Measured properties

Researchers measured AlPO4 (P3121, at 600 nm, along c) and found that its refractive index is 1.5.
Researchers measured CaSiO3 (C2/c, at 589 nm, greatest principal value) and found that its refractive index is 1.7.
When KY(WO4)2 (C2/c, at 1060 nm, least principal value) is measured, the refractive index is 2.
Researchers measured CdCO3 (R-3c, at 589 nm, in the basal plane) and found that its refractive index is 1.8.
Researchers measured CaMg(SiO3)2 (C2/c, powder) and found that its refractive index is 1.7.
When BaTiSe3 (P31c, along c) is measured, the refractive index is 4.1.
When MgH2SO5 (C2/c, at 589 nm, middle principal value) is measured, the refractive index is 1.5.
When KNbO3 (Amm2, at 846 nm, greatest principal value) is measured, the refractive index is 2.3.
When BiOBr (P4/nmm, nanostructure, at 1550 nm, layered BiOBr, in the basal plane) is measured, the refractive index is 2.2.
When Ca1.03Mn0.84Mg0.115Fe0.015C2O6 (R-3, at 589 nm, along c) is measured, the refractive index is 1.5.
When PbCrO4 (P21/c, at 671 nm, middle principal value) is measured, the refractive index is 2.4.
Researchers measured Zn0.91Mg0.04Mn0.03Fe0.04Al1.99O4 (Fd-3m, doped, at 589.3 nm, gahnite) and found that its refractive index is 1.8.
When NiCO3 (R-3c, powder, at 589 nm, along c) is measured, the refractive index is 1.7.
Researchers measured MoPbO4 (I41/a, at 632.8 nm, in the basal plane) and found that its refractive index is 2.4.
Researchers measured PbCl2 (Pnma, at 589.3 nm, middle principal value) and found that its refractive index is 2.2.
When NaIO4 (I41/a, powder, at 589 nm, in the basal plane) is measured, the refractive index is 1.7.